Values from experiment

## C4H5NO3 (P-1, 90 K)
Experimental results
unit cell: 9.12 Å³ per atom

## TiO2 (P42/mnm, rutile)
Experimental results
unit cell: a = 4.594 Å